Band gap
- Ti3Bi: 0 eV
- barium titanium selenide (BaTiSe3): 0.2 eV
- pentatitanium trisilicide (Ti5Si3): 0 eV
- SrTi(PO4)2: 3.6 eV
- potassium hexatitanate (K2Ti6O13): 3.5 eV
- Ti0.95Sb0.05O2: 3.1 eV